The bandgap of NdCuO₂ is 3.14 eV. The valence and conduction bands of SrCuO₂ are separated by about 1.42 eV. The bandgap in CuTe₂I amounts to 1.2 eV. Copper(I) iodide is characterized by a bandgap of 3.0 eV. Copper iron sulfide exhibits a bandgap of 0.53 eV. For copper tantalum selenide, Eg = 2.35 eV.